{"formula": "AlF3 (R32)", "source": "measured", "unit cell": "a = 4.916 Å, c = 12.454 Å, 10.86 Å³ per atom"}
{"formula": "Er2Ti2O7 (Fd-3m, 295 K)", "source": "measured", "unit cell": "a = 10.075 Å"}